Reported measurements

Fe3P2O8 (P21/c, 10 K) | experimental | unit cell 11.48 Å³ per atom
FeWO4 (P2/c, powder) | experimental | unit cell a = 4.725 Å, b = 5.696 Å, c = 4.95 Å
TiZrInC (P63/mmc, 211 MAX phase solid solution, hexagonal, 300 K) | experimental | unit cell c = 14.61 Å
ZnH2O2 (P212121, 50 K) | experimental | unit cell a = 4.886 Å, b = 5.126 Å, c = 8.507 Å, 10.65 Å³ per atom
Ca2RuO4 (Pbca) | experimental | unit cell a = 5.394 Å, b = 5.6 Å, c = 11.765 Å, 12.69 Å³ per atom
K2MgH12S2O14 (P21/c) | experimental | unit cell 10.56 Å³ per atom
KH5RuC6NCl3O5 (P-1, 200 K) | experimental | unit cell 14.51 Å³ per atom
ScPdGe (P-62m, hexagonal ZrNiAl type, 300 K) | experimental | unit cell a = 6.718 Å, c = 3.928 Å
CaMnSn (P4/nmm) | experimental | unit cell a = 4.484 Å, c = 7.499 Å, 25.13 Å³ per atom
Bi2BrIO2 (P4/nmm) | experimental | unit cell a = 3.947 Å
LiSiNO (Pca21) | experimental | unit cell a = 5.199 Å, b = 6.389 Å, c = 4.74 Å
Sr2ZnWO6 (P21/c, powder) | experimental | unit cell a = 5.632 Å
Er(MnSi)2 (I4/mmm, powder, 293 K) | experimental | unit cell a = 3.905 Å, c = 10.42 Å
Sr1.2Ba0.8CoO2Cu2S2 (I4/mmm, 298 K) | experimental | unit cell a = 4.025 Å, c = 18.168 Å
La2Te3MoO12 (Pnma, 293 K) | experimental | unit cell a = 7.315 Å, b = 11.711 Å, c = 13.602 Å, 16.18 Å³ per atom
Sm6Br13 (C2/c) | experimental | unit cell 31.92 Å³ per atom
BaCu2S2 (Pnma) | experimental | unit cell a = 9.273 Å, b = 4.053 Å, c = 10.38 Å, 19.51 Å³ per atom
Gd5Si2Ge2 (P21/c, monoclinic, b, setting, 300 K) | experimental | unit cell b = 14.827 Å
ZnH10C6S2N4O8 (P-1, 298 K) | experimental | unit cell 10.07 Å³ per atom
Bi2Te2S (R-3m) | experimental | unit cell a = 4.325 Å, c = 30.071 Å, 32.48 Å³ per atom
Y3Al5O12 (Ia-3d, 293 K) | experimental | unit cell a = 11.99 Å, 10.77 Å³ per atom
NiH6C5N2O6 (P-1, 100 K) | experimental | unit cell 9.49 Å³ per atom
Er2Cu2O5 (Pna21) | experimental | unit cell a = 10.784 Å, b = 3.474 Å, c = 12.443 Å, 12.95 Å³ per atom
C15H9F2NO2 (P21/c, 110 K) | experimental | unit cell 9.96 Å³ per atom